Band gap
- CsAgTeS₃: 2.4 eV
- Ag₂Te: 0.06 eV
- Tl₂TeBr₆: 2.06 eV
- Tl₅Te₃: 0 eV
- ZnTe: 2.26 eV
- NdTe₂: 0.48 eV
- CuTlTe₂: 0.9 eV
- FeSb₂Te: 0.27 eV
- AgBiTe₂: 0.3 eV
- Cs₂Cd₃Te₄: 2.45 eV